Some typical values of the band gap are 0 eV for Ta₂Ge and 0 eV for TaPbS₂.